Laboratory data

By experiment, one obtains for LiOH (P4/nmm, powder) a bulk modulus of 11.4 GPa. Measurements on V2O3 (R-3c, powder) yield a bulk modulus of 197 GPa. Measurements on EuPd3S4 (Pm-3, powder, cubic, charge-ordered NaPt3O4-derived, 300 K) yield a bulk modulus of 103.5 GPa. Measurements on Nd2O3 (P-3m1) yield a bulk modulus of 142 GPa. Measurements on Zn2SnO4 (Fd-3m, powder, inverse cubic spinel, 300 K) yield a bulk modulus of 150 GPa. By experiment, one obtains for Yb(CuSi)2 (I4/mmm) a bulk modulus of 168 GPa. Measurements on Zn4Si2H4O10 (Imm2, orthorhombic hemimorphite) yield a bulk modulus of 74 GPa. By experiment, one obtains for NpO2 (Fm-3m, fluorite) a bulk modulus of 200 GPa.